Thallium bismuth disulfide has a 0.4 eV forbidden gap.

The forbidden gap is 2.23 eV in LaS0.108Se0.892F, against 1.41 eV in Cu1.85Zn0.66Cd0.44SnS4.1.

The valence and conduction bands of calcium thiogallate (CaGa₂S₄) are separated by 4.2 eV.

In8S2.82Te12.18 exhibits a forbidden gap of 1.12 eV.

Zinc monosulfide exhibits a forbidden gap of 3.67 eV.

The valence and conduction bands of Pb0.8Sn0.2S are separated by 1.22 eV.

The conduction band of Gd₂Ti₂S₂O₅ lies 1.88 eV above its valence band.

CuBiSCl₂ exhibits a forbidden gap of 1.44 eV.

La₄FeSb₂S₁₀ has a forbidden gap of 1.0 eV.